Na0.75Cu0.25In5S8 is known to have a band gap of around 1.85 eV. The accepted value for the band gap of Cs₂NaYI₆ is around 3.65 eV. Na₂La₂Ti₃O₁₀ possesses a band gap of around 3.5 eV. BiNa is a metallic conductor, and has no band gap. The accepted value for the band gap of Na₂Zn₂S₃ is about 3.6 eV. NaSn₂As₂ is a metal (E_g = 0 eV). Sodium bromate (NaBrO₃) has a wider band gap (4.85 eV) than cesium sodium iron chloride (2.07 eV). NaAlSi is metallic, so its band gap is 0 eV. The conduction band of NaCu₂O₂ lies 2.25 eV above its valence band.